The band gap of Ge(SeO3)2 is about 5.27 eV.

Tl4SnSe4 (E_g = 1.5 eV) is a semiconductor.

The conduction band of Tl4GeSe4 lies approximately 1.6 eV above its valence band.

RbHgSbSe3 has a band gap of 1.75 eV.